formula & method & unit cell \\
\hline
CoPS3 (C2/m) & experiment & a = 5.9 Å \\